What is the bandgap of Nb₅Sb₄? It has none, as it is a metal. How wide is the bandgap in NbS₃ (P21/m)? It's about 0.38 eV. Nb₃O₇F possesses a bandgap of approximately 3.39 eV. What is the bandgap of NbC0.5? It has none, as it is a metal. Nb₃S₄ has no bandgap: it is a metal. The valence and conduction bands of NbI₅ are separated by 1.0 eV. For Nb₃In, the bandgap is zero. For GaNb₄S₈, the bandgap is about 0.13 eV. The bandgap of Co₂Nb is 0 eV, as it is metallic. What is the bandgap of Nb₃Te₄? It has none, as it is a metal.